- Ta2S (Pbcm): unit cell (measured) a = 7.38 Å, b = 5.57 Å, c = 15.19 Å, 17.4 Å³ per atom
- Eu2TeO2 (I4/mmm): unit cell (measured) a = 3.98 Å, c = 12.58 Å
- C6H4BrF2N (P-1, 106 K): unit cell (measured) 12.1 Å³ per atom
- NdP (Fm-3m): unit cell (measured) a = 5.83 Å, 24.7 Å³ per atom